For AgSb0.3Bi2.7S5, Eg = 0.6 eV.

TmNiSb is a narrow-gap material whose energy gap is around 0.26 eV.